E_g(BaTi(PO4)2) = 3.8 eV.

Nickel phosphorus triselenide's band gap is 1.2 eV.

What is the band gap of HfRuP? It has none, as it is a metal.

Sodium tetrathiophosphate (Na3PS4) possesses a band gap of around 4.05 eV.

Sodium manganese phosphate's band gap is 5.18 eV.

What is the band gap of BaNi2P2? It has none, as it is a metal.